Ba2ZnS3 is a wide-gap material. Its forbidden gap is around 3.18 eV. Another example is BaZnGeSe4, with a forbidden gap of around 2.46 eV.